| Material | Energy gap (eV) |
|---|---|
| GdBi2ClO4 | 2.34 |
| Sr3GeOS4 | 4.1 |
| CeV2BiO8 | 1.69 |
| lanthanum monoxide (LaO) | 0 |